Sr₂Sb₂S₃O₂ possesses a band gap of around 2.44 eV. Pb₉Sb₂₂S₄₂'s band gap is about 1.48 eV. The accepted value for the band gap of Sr₃SbN is 1.15 eV. GeSbBiTe₄ is a narrow-gap material. Its band gap is about 0.2 eV.